| Compound | Eg (eV) |
|---|---|
| In0.91Ga0.09As | 0.47 |
| Na2Cr3As3 | 0 |
| AgAsSe2 | 0.9 |
| InAs | 0.36 |
| GaAs | 1.42 |
| InAs0.4Sb0.6 | 0.1 |